Another example is potassium calcium trifluoride, with a band gap of 10.86 eV.

Na0.35K0.65AsSe2 is a semiconductor whose band gap is approximately 2.01 eV.

E_g(KPb2Br5) = 4.12 eV.

Another example is KCdCO3F, with a band gap of around 5.11 eV.